Li₂PdO₃
Band gap: 2.29 eV

LBO
Band gap: 7.78 eV